Cu2.05Mn0.98Sn0.99Se4 and manganese selenide have band gaps of 1.21 and 2.5 eV, respectively.